| Compound | Band gap (eV) |
|---|---|
| LaNiC2 | 0 |
| C18H42Bi2I9N3 | 2.02 |
| B4C | 2.09 |
| ZnCN2 | 4.32 |